Table 6. Forbidden gap of some solids
Material	E_g (eV)
Tl₆SI₄	2.04
zirconium(II) iodide (ZrI₂)	0.1
Ba1.764H2.529I	3.1
Mo₆Te₆I₂	0
germanium(II) iodide (GeI₂)	2.59
lead diiodide	2.32